Some typical values of the bandgap are 0 eV for VBe₁₂, 3.1 eV for NaVO₃, 0.9 eV for NaV₂O₅ and 3.1 eV for LiVO₃.